The valence and conduction bands of Cu2BaSnSe3S are separated by 1.55 eV.

The energy gap in Ag8SiSe6 amounts to 0.97 eV.

For NbAgSe2O7, E_g = 3.12 eV.

EuErCuSe3 exhibits an energy gap of approximately 1.79 eV.